What is the gap of Sr1.31Pb0.69GeSe4? It is 1.65 eV. Cu2BaGeSe4 possesses a gap of approximately 1.88 eV. The gap in KLaGeS4 amounts to 3.4 eV. Magnesium germanide (Mg2Ge) possesses a gap of 0.54 eV. CeCu2Ge2 is a metal ($E_g$ = 0 eV). What is the gap of KEuGeS4? It is 1.71 eV.